Forbidden gap
- LaMo6Se8: 0 eV
- Dy4Ti(SeO)4: 0.31 eV